Laboratory data

Fe5SiB2 (I4/mcm): Relative change of the saturation magnetization of Fe5SiB2 with hydrostatic pressure, dlnM/dp (negative: the magnetization falls under compression, by 1.5% per GPa) | lab-measured | value -1.5 1e-2 1/GPa